Values from experiment

C4Cl2O3 (Pbca, 150 K) | lab-measured | unit cell a = 8.26 Å, b = 13.01 Å, c = 10.64 Å, 15.9 Å³ per atom
Dy2Ti2O7 (Fd-3m, cubic pyrochlore) | lab-measured | unit cell a = 10.11 Å
Cr3Si (Pm-3n) | lab-measured | unit cell a = 4.56 Å
Zr1.8Nb0.2AlC (P63/mmc) | lab-measured | unit cell a = 3.3 Å, c = 14.51 Å
CeAuGe (P63mc, polycrystal) | lab-measured | unit cell a = 4.46 Å, c = 7.91 Å
Zn0.75Co0.25S (P63mc, nanostructure) | lab-measured | unit cell a = 3.81 Å, c = 6.24 Å
C6H4O4N3Cl (P21, 100 K) | lab-measured | unit cell 11.0 Å³ per atom
CrH12C3N2O4 (P21/c, 150 K) | lab-measured | unit cell 8.2 Å³ per atom
NbCu3S4 (P-43m) | lab-measured | unit cell a = 5.5 Å
CeNi2 (Fd-3m) | lab-measured | unit cell a = 7.22 Å, 15.7 Å³ per atom
Pb2CS2O6 (Pnma) | lab-measured | unit cell a = 16.32 Å, b = 8.76 Å, c = 4.58 Å, 14.9 Å³ per atom
AgCrSe2 (R3m, powder) | lab-measured | unit cell a = 3.68 Å, c = 21.22 Å